formula	unit cell (lab-measured)
P3N5 (Imm2)	a = 2.613 Å, b = 12.872 Å, c = 4.4 Å, 9.25 Å³ per atom
NdCuZnAs2 (P-3m1)	a = 4.162 Å, c = 6.8 Å
LaNi (Cmcm)	a = 3.907 Å, b = 10.81 Å, c = 4.396 Å
C12H8Cl2FeO4S8 (P-1, 170 K)	14.22 Å³ per atom
C7H7IN2O3 (P-1, 120 K)	11.29 Å³ per atom
Eu2CdP2 (Cmc21, 200 K)	a = 4.298 Å
Sn2P2O7 (P-1, 93 K)	15.01 Å³ per atom
SrPd2Bi2 (P21/m)	b = 4.778 Å